The band gap is 4.01 eV for LiNb0.11Ta0.89O3 and 1.65 eV for KTbSe4.